La7Pd3 is a metallic conductor, and has no bandgap. For YPd2Si2, the bandgap is zero. Pd2YSn is a metal, with no bandgap. EuPdIn has a bandgap of 0 eV. It is a metal. UPdIn is a metallic conductor, and has no bandgap. LaPd2Si2 is a metallic conductor, and has no bandgap.